Band gap
- Rb₃Na(MoO₄)₂: 4.84 eV
- Na₃C₃N₃O₃: 5.06 eV
- Na₃CuSnSe₄: 2.07 eV
- NaIn0.9Fe0.1O2: 2.8 eV
- Na₃InP₂: 1.37 eV
- Na₆ZnS₄: 3.47 eV